Some typical values of the band gap are 7.5 eV for YAl₃(BO₃)₄, 3.18 eV for LaBS₃, 0 eV for ZrB₁₂ and 3.03 eV for Bi₂ZnOB₂O₆.